PtTh is a metal, with no band gap.

Platinum manganese (MnPt) is a metallic conductor, and has no band gap.

PuPt2 is metallic, so its band gap is 0 eV.

PtTa has a band gap of 0 eV. It is a metal.

With a band gap of 1.36 eV, (NH4)2PtI6 is a semiconductor.

PtCo is a metal, with no band gap.

For Pb4Pt, the band gap is zero.

SrPt2 is metallic, so its band gap is 0 eV.

UPt2 is a metallic conductor, and has no band gap.

SmPt2Si2 is a metallic conductor, and has no band gap.